The band gap is 4.08 eV for BaSrInO3F, 0 eV for Ir2La, 0 eV for CeIrGe3, 0 eV for Ir3Th7, 0 eV for Ir3Th and 0 eV for IrW3.